Experimental results

TbZn2 (Imma) by measurement -> unit cell a = 4.49 Å, b = 7.14 Å, c = 7.59 Å, 20.3 Å³ per atom
ReI3 (P21/m) by measurement -> unit cell a = 9.23 Å, b = 11.31 Å, c = 8.8 Å
Cs4V2S4O3 (Pnma) by measurement -> unit cell a = 13.33 Å, b = 8.79 Å, c = 12.21 Å, 27.5 Å³ per atom
Nb0.92Ti0.08FeSb (F-43m, 95.5% dense) by measurement -> unit cell a = 5.95 Å
Fe12PbO19 (P63/mmc) by measurement -> unit cell a = 5.88 Å, c = 23.02 Å, 10.8 Å³ per atom
Cu2NiSn (Fm-3m) by measurement -> unit cell a = 5.97 Å
C6H4Br2S (P21/c, 173 K) by measurement -> unit cell a = 9.68 Å, b = 7.24 Å, c = 11.48 Å
Cs2MgGe3Se8 (P212121, 293 K) by measurement -> unit cell a = 7.66 Å, b = 12.72 Å, c = 17.77 Å, 30.9 Å³ per atom
C12H29CdCl6N2O2 (C2/c) by measurement -> unit cell 11.0 Å³ per atom
LiCrTe2 (P-3m1, powder, 4 K) by measurement -> unit cell a = 3.97 Å, c = 6.55 Å
SrSi2 (P4332) by measurement -> unit cell a = 6.54 Å, 23.3 Å³ per atom
Ba2OI2 (Ibam, 173 K) by measurement -> unit cell c = 6.78 Å